By experiment, one obtains for CeNiSn (Pnma, roughly, below 1 K, from the heat capacity) a Sommerfeld coefficient of 40 mJ/(mol K²). By experiment, one obtains for LaIrGe3 (I4mm, below 8 K, from the heat capacity, on a polycrystal) a Sommerfeld coefficient of 4 mJ/(mol K²). By experiment, one obtains for UAu2Si2 (I4/mmm, roughly, below 7 K, from the heat capacity, on a single crystal) a Sommerfeld coefficient of 150 mJ/(mol K²). By experiment, one obtains for CrAsRh (P-62m, at low temperatures, from the heat capacity, on a single crystal) a Sommerfeld coefficient of 33 mJ/(mol K²). Measurements on BaCu13 (Fm-3c, from the low-temperature heat capacity, on a single crystal) yield a Sommerfeld coefficient of 27 mJ/(mol K²). By experiment, one obtains for HfOs2 (P63/mmc, from the heat capacity, on a polycrystal) a Sommerfeld coefficient of 9.8 mJ/(mol K²). By experiment, one obtains for Ru2UZn20 (Fd-3m, roughly, at a low temperature, by relaxation calorimetry, on a single crystal) a Sommerfeld coefficient of 188 mJ/(mol K²). Measurements on YbFe2Al10 (Cmcm, roughly, at a low temperature, from the heat capacity, on a single crystal) yield a Sommerfeld coefficient of 35 mJ/(mol K²). By experiment, one obtains for UIr (P21/c) a Sommerfeld coefficient of 49 mJ/(mol K²). By experiment, one obtains for SrCu2Sb2 (P4/nmm, below 3.5 K, by relaxation calorimetry, on a single crystal) a Sommerfeld coefficient of 3.9 mJ/(mol K²). By experiment, one obtains for Li2Pd3B (P4332, from the heat capacity) a Sommerfeld coefficient of 9.5 mJ/(mol K²). By experiment, one obtains for LaCoGe3 (I4mm) a Sommerfeld coefficient of 4.4 mJ/(mol K²). Measurements on U (Cmcm, at a low temperature, from the heat capacity, on a single crystal) yield a Sommerfeld coefficient of 9.1 mJ/(mol K²). By experiment, one obtains for LaCo9Si4 (I4/mcm, roughly, from the heat capacity, on a polycrystal) a Sommerfeld coefficient of 200 mJ/(mol K²). By experiment, one obtains for CeRhGe3 (I4mm) a Sommerfeld coefficient of 40 mJ/(mol K²). By experiment, one obtains for UAsS (P4/nmm, at a low temperature, from the heat capacity, on a single crystal) a Sommerfeld coefficient of 22 mJ/(mol K²).